Another example is SiC (α), with a forbidden gap of 3.0 eV.

Mo₃C₂ is metallic, so its forbidden gap is 0 eV.

For C₂₆H₁₆, the forbidden gap is about 1.4 eV.

With a forbidden gap of approximately 4.15 eV, CsPbCO₃F is a wide-gap material.

Ti₂GeC is a metal ($E_g$ = 0 eV).

The conduction band of C₄H₁₀N₂O₄ lies approximately 5.1 eV above its valence band.

RbC₈ has a forbidden gap of 0 eV. It is a metal.

For Mo₃Al₂C, the forbidden gap is zero.

ScC is a metallic conductor, and has no forbidden gap.

C₄H₄N₆O₅ possesses a forbidden gap of approximately 2.45 eV.